composition, source, value [Ru fraction x of Fe sites]
"FeSi (P213): Ru fraction x in Fe1-xRuxSi at which the effective band gap, fitted to measured resistivity, is smallest: the gap falls from that of FeSi as Ru is added up to this x and rises again beyond it (x = 0 to 0.30 studied)", measured, 0.06